Table 5. Band gap of some solids
Material	E_g (eV)
iron diarsenide	0.2
germanium arsenide	0.8